SrS
Band gap: 4.1 eV

Sr₃Sc₂Cu₂Se₂O₅
Band gap: 2.9 eV

BTa₂
Band gap: 0 eV

Tl₃TaS₄
Band gap: 2.6 eV

Ta₃Pb
Band gap: 0 eV

K₃Ta₂AsS₁₁
Band gap: 2.21 eV